The band gap in Li2Nd2Ti3O10 amounts to about 3.65 eV.

Al23O27N5 possesses a band gap of 6.2 eV.

For MgMoO4, $E_g$ = 4.97 eV.

SrHfO3 has a wider band gap (6.1 eV) than AgSbO3 (ilmenite) (2.4 eV).

The band gap in Pb2WO5 (C2/m) amounts to 3.9 eV.